Experimental results

- WS2 (R3m, film, 1 layer, 6 K): Depth below the conduction band minimum of the third empty in-gap level (state IIb, the upper of a spin-orbit pair) of an isolated Cr atom substituting W in monolayer WS2, by tunnelling spectroscopy at about 6 K (bias in mV, equal to meV; positive means below the band edge; dilute Cr, about 1e10 per cm2): value (measured) 220 mV